Band gap
- Cs2MnP2Se6: 2.19 eV
- Cu2BaSnSe2S2: 1.63 eV
- KSmGeSe4: 2.2 eV
- CuIn5Se8: 1.32 eV
- Nb3Se4: 0 eV
- HfSe3: 1.02 eV